Energy gap
- Ga2Sn2S5: 2.14 eV
- Na8Sn2(Ge2S6)2: 2.06 eV
- In4SnSe4: 1.6 eV
- Cs2SnI5.28Br0.72: 1.29 eV
- Cs2SnI0.43Cl5.57: 3.32 eV
- SnSe2: 1.0 eV